Some typical values of the band gap are 1.2 eV for Ga2Se0.6Te2.4 and 2.52 eV for Zn0.25Mn0.75Ga2Se4.